The band gap of BiGdO3 is 2.25 eV.

BiB2O4F is characterized by a band gap of about 4.43 eV.

BaBiBS4 has a band gap of 2.34 eV.

What is the band gap of Pd3Bi2Se2? It has none, as it is a metal.

The valence and conduction bands of Bi4O5I2 are separated by 2.18 eV.

The band gap in BeO amounts to about 10.6 eV.

Be0.6Zn0.4O is known to have a band gap of approximately 5.01 eV.

Cd0.95Be0.05Te has a band gap of around 1.64 eV.

LaBe13 is a metallic conductor, and has no band gap.

ThBe13 is a metal (E_g = 0 eV).